Band gap
- BaCrO4: 2.63 eV
- Ba2MnO2Ag1.86Se2: 1.18 eV
- BaSe3: 1.6 eV
- Ba2YInTe5: 1.36 eV